What is the bandgap of CrSi? It has none, as it is a metal. Cr7C3 has no bandgap: it is a metal. The bandgap of CrB2 is 0 eV, as it is metallic. The accepted value for the bandgap of CuCrO2 is 3.2 eV. Cr2Ge2Te6 possesses a bandgap of about 0.6 eV. It takes 3.21 eV to lift an electron across the bandgap of LaCrO3.